NbB2 (P6/mmm, polycrystal): Factor by which the calorimetric Debye temperature falls when a nominal 9% of the Nb in NbB2 is replaced by Ni (undoped value, 642 K, divided by the doped value) by measurement -> value 1.28 ratio
BaTiO3 (Amm2): Factor by which the permittivity along [001] jumps up on going from tetragonal P4mm (2,300) to cubic Pm-3m (14,200) at the Curie point; cubic divided by tetragonal, from Merz's 1953 data by measurement -> value 6.2 ratio